Ga0.917In0.083As0.079Sb0.921
Bandgap: 0.62 eV

Pb₁₉As₂₆S₅₈
Bandgap: 1.59 eV

UAuCu₄
Bandgap: 0 eV

AuTl₂
Bandgap: 0 eV